The conduction band of La0.92Bi1.08S3 lies approximately 0.98 eV above its valence band. PbSb₂S₄ (Eg = 1.13 eV) is a semiconductor. NbPbS₃ is a metallic conductor, and has no band gap. For RuS1.92, the band gap is approximately 1.29 eV.